SiC (α) possesses an energy gap of around 3.0 eV. Zr₃Al₃C₅ has an energy gap of 0 eV. It is a metal. The valence and conduction bands of C₁₀H₈ are separated by about 5.0 eV. The energy gap of Nb₂InC is 0 eV, as it is metallic. Mo₂GaC is a metal, with no energy gap. How wide is the energy gap in C₂₆H₁₆? It's 1.4 eV.